Band gap
- Sr5Ta4O15: 4.75 eV
- Ta2N: 0 eV
- Rb3Ta2AsS11: 2.21 eV
- Ta2Ge: 0 eV
- CoTa3S6: 0 eV
- TaSb2: 0 eV